Table 2. Forbidden gap of some solids
Material	Eg (eV)
Be0.6Zn0.4O	5.01
Sr(SbO₃)₂	5.0
WO₂Cl₂	2.8
Ca₃Ti₂O₇	3.94
Ca₃SiO	0.87
Ba₂B₅O₉Cl	6.56
BiOIO₃	3.2
La₂Mo₃O₁₂	3.6
CsNdNb₂O₇	3.64
Ca₂Ge₇O₁₆	5.5